Band gap
- Ba2In2O5: 2.94 eV
- Lu2Si2O7: 7.15 eV
- Pb2WO5 (C2/m): 3.9 eV
- Sr2CeIrO6: 0.3 eV
- Pb2V2Se2O11: 2.39 eV
- Sr2CuO3: 1.5 eV